Band gap
- Ba2Sb2O2S3: 2.78 eV
- Rb3Sb2Br9: 2.48 eV
- NdOs4Sb12: 0 eV
- Na3Sb: 1.1 eV